Experimental results

compound & method & band gap [eV] \\
\hline
SnB2O3F2 (P31m, powder, UV-vis reflectance) & experiment & 5.1 \\
Bi2O3 (I23, powder, diffuse reflectance UV-vis absorption edge) & experiment & 2.83 \\
Ge0.908Sn0.092 (Fd-3m, nanostructure, diamond cubic random alloy, photoluminescence, 7 K) & experiment & 0.55 \\
BaNb2P2O11 (R-3m, powder, UV/Vis spectroscopy) & experiment & 3.55 \\
Zn0.97Na0.03O (P63mc, film, optical transmission) & experiment & 3.24 \\
KCu3S2 (C2/m, powder, UV-vis absorption) & experiment & 1.46 \\
ZnIn2S4 (P63mc, nanostructure, hexagonal layered, UV-vis diffuse reflectance) & experiment & 2.6 \\
BiOBr (P4/nmm, nanostructure, tetragonal layered BiOBr, UV-Vis diffuse reflectance) & experiment & 2.73 \\
CuGeO3 (Pmma, orthorhombic chain germanate, optical absorption) & experiment & 3.5 \\
MoSe2 (P63/mmc, film, 2 layers, scanning tunnelling spectroscopy, 5 K) & experiment & 1.56 \\
LiNb0.3Ta0.7O3 (R3c, ferroelectric solid solution, UV-vis absorption) & experiment & 4.09 \\
NaBiMo1.5W0.5O8 (I41/a, optical absorption) & experiment & 3.13 \\
EuTe (Fm-3m, film, (001) face, optical transmission) & experiment & 2.2 \\
MnBr2 (P-3m1, film, 2 layers, scanning tunnelling spectroscopy, 1.7 K) & experiment & 5.1 \\
CuCl (F-43m, 4 K) & experiment & 3.4 \\
Ni0.91Fe0.09O (Fm-3m, film, optical transmission) & experiment & 3.72 \\
Ge2SeS (Pnma, optical absorption) & experiment & 1.28 \\
GaSb0.92Bi0.08 (F-43m, zinc blende alloy, Fourier-transform photoluminescence) & experiment & 0.58 \\
In2Te3 (F-43m, polycrystal, spectroscopic ellipsometry) & experiment & 1.03 \\
VO2 (P21/c, film, monoclinic insulating M phase, 300 K) & experiment & 0.7 \\
CsSnIBr2 (Pm-3m, optical absorption onset) & experiment & 1.65 \\
CsSn2Br5 (I4/mcm, powder, diffuse reflectance) & experiment & 3.3 \\
LaHfO2N (Pnma) & experiment & 3.35 \\
BaHf0.54Zr0.46S3 (Pnma, diffuse reflectance) & experiment & 1.94 \\